LaCo9Si4 is a metal (Eg = 0 eV).

The valence and conduction bands of LaFe0.5Mo0.5O3 are separated by approximately 2.03 eV.

Lanthanum monoselenide (LaSe) has a band gap of 0 eV. It is a metal.

Dilanthanum tritelluride (La2Te3) (Eg = 1.4 eV) is a semiconductor.